Laboratory data

Cs2FeAgCl6 (Fm-3m) | measured | band gap 1.55 eV
K2Sn(AsS3)2 (P-3, powder, diffuse reflectance) | measured | band gap 1.89 eV